Table 3. Band gap of some solids
Material	$E_g$ (eV)
LaZn3P3	0.4
silver tetrathiophosphate (Ag3PS4)	2.43